Values from experiment

Ca2MnWO6 (P21/c, powder, 295 K) by measurement -> unit cell b = 5.65 Å
C3H3I (P-1, 118 K) by measurement -> unit cell 13.6 Å³ per atom